In4SnSe4
Bandgap: 1.6 eV

copper germanium selenide (Cu2GeSe3)
Bandgap: 0.78 eV

SnSe0.67S0.3I0.03
Bandgap: 0.97 eV

Nb3Se12I
Bandgap: 0.2 eV

GeS0.15Se0.85
Bandgap: 1.21 eV

BaHgSnSe4
Bandgap: 1.98 eV

Hg3Se2Br2
Bandgap: 2.22 eV

SnSe0.8Te0.2
Bandgap: 0.6 eV

PbTe0.45Se0.35S0.2
Bandgap: 0.34 eV

gold monoselenide
Bandgap: 0.6 eV